[experimental] NaCl (Fm-3m, 300 K): Volume thermal expansion coefficient of NaCl at 300 K under a hydrostatic pressure of 2 kbar (down from 1.1752e-4 1/K at zero pressure): value = 1.1218 1e-4 1/K